The forbidden gap in InS amounts to approximately 1.9 eV.

OsS2 is a semiconductor whose forbidden gap is 2.0 eV.

With a forbidden gap of 2.7 eV, NaYbS2 is a semiconductor.

ErMo6S8 is metallic, so its forbidden gap is 0 eV.

Bi2Te1.5S1.5 exhibits a forbidden gap of 0.2 eV.

The forbidden gap is 1.39 eV in Pb10Ag3Sb11S28, against 0.16 eV in BaFe2S3.

CeErS3 is a semiconductor with a forbidden gap of around 1.3 eV.

La2S3 is a semiconductor whose forbidden gap is 2.8 eV.

Another example is C20H6F12N2S2, with a forbidden gap of approximately 2.91 eV.